With a band gap of 3.84 eV, CsDyZnS₃ is a wide-gap material. With a band gap of about 3.9 eV, Cs₂SnCl₆ is a wide-gap material. CsHfCuS₃ and CsSn0.28Ge0.72Br3 have band gaps of 1.7 and 2.3 eV, respectively.